Values from experiment

[lab-measured] HgI (I4/mmm, 300 K): Hydrostatic (compressive) pressure at which tetragonal Hg2I2 transforms to its orthorhombic ferroelastic phase at room temperature: value = 9 kbar
[lab-measured] HgS (F-43m, powder): Pressure at which the cinnabar phase was first seen (absent at 3 kbar) on compressing zinc blende HgS(1-x)Se(x) with x = 0.49 (49% of S replaced by Se) at room temperature: value = 6 kbar
[lab-measured] InCuSe2 (I-42d, powder): Pressure at which chalcopyrite CuInSe2 starts to transform to the cation-disordered rock-salt (Fm-3m) phase, on increasing pressure at room temperature: value = 70.03 kbar
[lab-measured] TeO2 (P41212): Pressure (uncertainty 1 kbar) above which tetragonal paratellurite (P41212) gives way to the orthorhombic high-pressure phase (P212121, not gamma-TeO2); the value is where the orthorhombic distortion extrapolates to zero: value = 8 kbar
[lab-measured] Cs (Im-3m, bcc (Cs-I) to fcc (Cs-II)): bcc to fcc structural transition: value = 23.7 kbar
[lab-measured] CdTe (F-43m, 295 K): Pressure at which zinc-blende CdTe transforms to the rocksalt structure on compression at room temperature (onset of the resistance drop, uncertainty 1.8 kbar): value = 33.3 kbar
[lab-measured] CaCo2P2 (I4/mmm, powder, ThCr2Si2-type collapsed tetragonal): full suppression of long-range antiferromagnetic order, apparently first order (pc2): value = 9.8 kbar
[lab-measured] V2O3 (C2/c, antiferromagnetic insulator to metal): critical hydrostatic pressure suppressing the metal-insulator transition: value = 26 kbar
[lab-measured] CdS (P63mc): Approximate pressure of the wurtzite to rocksalt transition of CdS on loading at room temperature, with about 10 kbar of hysteresis, as summarised from several static experiments: value = 23 kbar
[lab-measured] InCuSe2 (I-42d, powder): Pressure at which the transformation of chalcopyrite CuInSe2 to the cation-disordered rock-salt (Fm-3m) phase is complete, on increasing pressure at room temperature: value = 87.73 kbar
[lab-measured] HgSe (F-43m, powder): Approximate pressure up to which the zinc-blende phase persists at room temperature, before turning to cinnabar, with about 20% of the Hg in HgSe replaced by Zn; Zn raises it from about 7.5 kbar in pure HgSe: value = 20 kbar
[lab-measured] RuPbO3 (Pnma, powder): Approximate hydrostatic pressure at which the Pnma to Imma structural (orbital-ordering) transition of PbRuO3, at 90 K at ambient pressure, is suppressed towards zero temperature, so that Pnma persists on cooling: value = 50 kbar